PbS3Ta is a metallic conductor, and has no energy gap. Pb0.1Cd0.9I2 exhibits an energy gap of about 2.96 eV. How wide is the energy gap in PbCl2? It's 4.88 eV. V2PbO6 is characterized by an energy gap of around 2.6 eV. It takes around 3.9 eV to lift an electron across the energy gap of Cs4PbBr6. Pb3Zr5 is a metallic conductor, and has no energy gap. With an energy gap of approximately 1.32 eV, Pb5Sb4S11 is a semiconductor. Pb7Sb8S19 has a 1.4 eV energy gap. The conduction band of Pb2As2S5 lies about 1.64 eV above its valence band. E_g(PbI2) = 2.32 eV.